Table 1. Band gap of some solids
Material	Eg (eV)
UPt	0
UMn2Ge2	0
UCu2Si2	0
UAu2In	0
UPtGa5	0
UPS	0